For LiIn(IO₃)₄, E_g = 4.27 eV.

Consider Cs₂HgSe₂(H₂O)₂, which has a band gap of approximately 2.4 eV.